Experiment gives Y3Al5O12 (Ia-3d, at 2000 nm) a refractive index of 1.8035.
Experiments find that Na2NiS2O12H8 (P21/c, powder, at 589 nm, least principal value) has a refractive index of 1.518.
Experiments find that AgGaS2 (I-42d, at 2000 nm, in the basal plane) has a refractive index of 2.4164.
Experiments find that TlBr (Pm-3m, at 750 nm) has a refractive index of 2.35.
Experiment gives K2ZnS2O14H12 (P21/c, powder, at 589 nm, middle principal value) a refractive index of 1.481.
Experiments find that Ca1.98Na0.02Mg0.01Al0.01Si1.00O4 (Pnma, at 589 nm, least principal value) has a refractive index of 1.642.
Experiment gives ZnO (P63mc, film, in the basal plane) a refractive index of 1.928.
Experiments find that LiB3O5 (Pna21, at 1045 nm, middle principal value) has a refractive index of 1.5908.
Experiment gives Al0.66Ga0.34N (P63mc, film, at 1064 nm, in the basal plane) a refractive index of 2.147.
Experiment gives AlSi2HO6 (P-1, at 589 nm, middle principal value) a refractive index of 1.586.
Experiment gives YVO4 (I41/amd, at 1064 nm, along c) a refractive index of 2.1652.
Experiment gives N2H8Cd2S3O12 (P213, powder, at 589 nm) a refractive index of 1.603.
Experiments find that Ca1.98Na0.02Mg0.01Al0.01Si1.00O4 (Pnma, at 589 nm, middle principal value) has a refractive index of 1.653.
Experiments find that GaP (F-43m, at 600 nm) has a refractive index of 3.3495.
Experiment gives Ag2SO4 (Fddd, powder, at 589 nm, greatest principal value) a refractive index of 1.782.
Experiment gives NaSi3BO8 (P-1, at 589 nm, least principal value) a refractive index of 1.554.
Experiment gives TlGaSe2 (C2/c, in the basal plane, 300 K) a refractive index of 2.8.
Experiments find that N2 (Pa-3, film, at 632.8 nm, 20 K) has a refractive index of 1.22.
Experiments find that Cd0.3Mn0.7Te (F-43m, at 1064 nm, 300 K) has a refractive index of 2.48.
Experiments find that Si (Fd-3m, at 10000 nm, diamond cubic, 10 K) has a refractive index of 3.39.
Experiments find that NH6PO4 (I-42d, powder, at 589 nm, in the basal plane) has a refractive index of 1.529.
Experiments find that BO3H3 (P-1, at 589 nm, middle principal value) has a refractive index of 1.456.
Experiments find that NaNO3 (R-3c, at 589 nm, in the basal plane) has a refractive index of 1.587.
Experiments find that CdS (P63mc, film) has a refractive index of 2.29.
Experiment gives CdGeAs2 (I-42d, at 4000 nm, in the basal plane) a refractive index of 3.544.
Experiments find that Na2SO4 (Fddd, at 589 nm, middle principal value) has a refractive index of 1.473.
Experiments find that CeO2 (Fm-3m, film, at 800 nm, fluorite) has a refractive index of 2.25.
Experiment gives MoTe2 (P63/mmc, at 1550 nm, 2H, in the basal plane) a refractive index of 4.84.
Experiments find that Al2O3 (R-3c, at 1014 nm, in the basal plane, 293 K) has a refractive index of 1.7555.
Experiments find that AlPO4 (P3221, for light of 2,000 nm polarised along c, by minimum deviation in a prism, on a single crystal) has a refractive index of 1.512.
Experiments find that KCuCl3 (P21/c, at 589 nm, greatest principal value) has a refractive index of 1.9.
Experiment gives Be2BH3O5 (P63, at 589 nm, in the basal plane) a refractive index of 1.5804.